The forbidden gap of CdAl2S4 is 4.2 eV.

Al1.04In0.96P2 is characterized by a forbidden gap of 2.3 eV.

Al2Lu is a metal, with no forbidden gap.

The forbidden gap of Al(FeB)2 is 0 eV, as it is metallic.

TaAl3 is a metal, with no forbidden gap.

CuAlGeSe4's forbidden gap is about 2.25 eV.

Al0.66In1.34Se3 is a semiconductor. Its forbidden gap is around 2.2 eV.

ThNi2Al3 is metallic, so its forbidden gap is 0 eV.

Y3Al5O12 has a forbidden gap of 6.5 eV.

CuAlTe2 exhibits a forbidden gap of 2.06 eV.